Ru
Bandgap: 0 eV

LaRu4P12
Bandgap: 0 eV

RuSb2
Bandgap: 0.3 eV

RuS1.90
Bandgap: 1.25 eV

RuGe
Bandgap: 0.15 eV

Ru2Sc
Bandgap: 0 eV

YRu4P12
Bandgap: 0 eV

RuSi0.5Ge0.5
Bandgap: 0.2 eV

ZrRuSi
Bandgap: 0 eV

EuRu4Sb12
Bandgap: 0 eV